Band-gap energy
- CsSbS6: 2.25 eV
- caesium silver antimony bromide (Cs2AgSbBr6): 1.64 eV
- lanthanum scandium oxide (LaScO3): 6.0 eV
- praseodymium scandium oxide: 4.74 eV
- Mg(ScS2)2: 3.0 eV
- scandium monosilicide: 0 eV
- scandium orthovanadate (ScVO4): 3.49 eV
- Sc3Rh: 0 eV
- ScV6Sn6: 0 eV
- Cu3ScS3: 1.86 eV